Bi2Ir2O7 has no band gap: it is a metal. Bi2Te1.5S1.5's band gap is about 0.2 eV. Bi4ClI3O4 has a 1.81 eV band gap. AgBi is a metal, with no band gap. RuBi3 is a metallic conductor, and has no band gap. NaBiO3 has a band gap of 2.6 eV. Consider RbBiS2, which has a band gap of 1.36 eV. Bi2O2NCN is a semiconductor whose band gap is 1.8 eV. BiPd2 is metallic, so its band gap is 0 eV. For Bi12SnO20, $E_g$ = 2.86 eV.